| Crystal | Eg (eV) |
|---|---|
| yttrium oxysulfide (Y₂O₂S) | 4.7 |
| yttrium oxyfluoride | 7.2 |